How wide is the band gap in AgH3C4IN? It's about 2.92 eV.

Sodium iodide (NaI) is known to have a band gap of around 5.9 eV.

The valence and conduction bands of potassium iodate (KIO3) are separated by 4.02 eV.

Consider SbI3(S8)3, which has a band gap of 2.52 eV.